NbO is a metal (Eg = 0 eV). Hg2Nb2O7's band gap is around 1.8 eV. BiOBr (Eg = 2.75 eV) is a semiconductor. LaFe0.5Mo0.5O3 (Eg = 2.03 eV) is a semiconductor. Consider K0.3MoO3, which has a band gap of 0.15 eV. Lu0.5Tb0.5VO4 is known to have a band gap of 3.0 eV. Ca3GeO exhibits a band gap of around 0.8 eV. What is the band gap of ThO2? It is about 5.75 eV. The band gap of Cu3O4V (1.17 eV) is narrower than that of Mg3Al2Si3O12 (8.7 eV).